Cs₃BAs₂ is characterized by a band gap of 1.8 eV.

For SbAs, the band gap is zero.

Consider Cd3As1.32P0.68, which has a band gap of around 0.23 eV.

Hg₃AsSe₄I is known to have a band gap of approximately 2.13 eV.

With a band gap of 0.81 eV, GaAs0.5Sb0.5 is a semiconductor.

For FeAs₂, the band gap is approximately 0.2 eV.

Another example is Mg₃As₂, with a band gap of 2.6 eV.

Consider Pb₁₉As₂₆S₅₈, which has a band gap of about 1.59 eV.

The accepted value for the band gap of CsBaAsS₄ is 2.91 eV.

Consider OsAs₂, which has a band gap of approximately 0.9 eV.